InI3 (P21/c)'s band gap is around 2.71 eV. Rubidium molybdenyl iodate (RbMoO3(IO3)) is known to have a band gap of 3.1 eV. Potassium iodide has a band gap of 6.2 eV. $E_g$(Tl4CdI6) = 2.8 eV. The accepted value for the band gap of plumbous iodide (PbI2) is about 2.32 eV. Going from lanthanum(III) iodide to tin(IV) iodate (Sn(IO3)4), the band gap rises from 3.3 eV to 3.96 eV. Take the band gap of copper(I) iodide (CuI) to be approximately 3.0 eV. CuTeI is known to have a band gap of 1.4 eV. For bismuth telluride iodide (BiTeI), the band gap is 0.38 eV.